CdCr2Se4
Bandgap: 1.3 eV

Zn0.07Cd0.93S
Bandgap: 2.5 eV

Cd0.877Zn0.123Te
Bandgap: 1.58 eV

CdO
Bandgap: 0.84 eV

Cd0.95Mn0.05Te
Bandgap: 1.66 eV

CdEr2S4
Bandgap: 1.8 eV